Cd₅Te₄Se has a band gap of 1.43 eV.

The valence and conduction bands of LiEuPSe₄ are separated by 2.0 eV.

Bi₂TeSe₂ has a band gap of around 0.25 eV.

RbTb₂CuSe₄ has a band gap of 1.62 eV.

Consider CuCrSnSe₄, which has a band gap of about 0.5 eV.

PbTe0.55Se0.35S0.1 is characterized by a band gap of around 0.32 eV.